| Crystal | Band gap (eV) |
|---|---|
| Ag2BaSiSe4 | 1.83 |
| Cu2ZnSiS4 | 3.04 |
| Y4Si3S12 | 2.5 |
| CeRuSiH | 0 |
| Sr3SiO | 0.84 |
| USi3 | 0 |
| PrCu2Si2 | 0 |
| Ta2Si | 0 |
| ReSi2 | 0.13 |
| Li2ZnSiS4 | 3.9 |